La5Cu6.33O4S7's band gap is 2.0 eV. The valence and conduction bands of Y2O3 are separated by 5.6 eV.